CsAgPSe₃ exhibits a band gap of 2.55 eV.

Ga0.90In0.10Se's band gap is around 1.92 eV.